BaCu3GaS4 has a bandgap of approximately 2.2 eV.

For Ba3Ta2Se9, E_g = 1.6 eV.

For BaSbPt, the bandgap is zero.

The conduction band of BaO lies 4.0 eV above its valence band.

What is the bandgap of Ba2BiInS5? It is 1.55 eV.

The bandgap of Ba2Ti2Fe2As4O is 0 eV, as it is metallic.

The bandgap in BaZn(TeO3)Cl2 amounts to 4.48 eV.

BaCu2S2 is a semiconductor. Its bandgap is approximately 2.3 eV.

The bandgap of BaBrI is around 5.58 eV.

For Ba2YNbO6, the bandgap is 3.8 eV.